CePd₅Al₂
Forbidden gap: 0 eV

CeIrSi₃
Forbidden gap: 0 eV

Cs₃Sb₂Cl₉
Forbidden gap: 3.0 eV

CsCl
Forbidden gap: 8.3 eV

Gd₂CCl₂
Forbidden gap: 0.39 eV

Hg₃Bi₂S₂Cl₈
Forbidden gap: 3.26 eV